Some typical values of the gap are 0 eV for Fe and 0.18 eV for Al₂(FeSi)₃.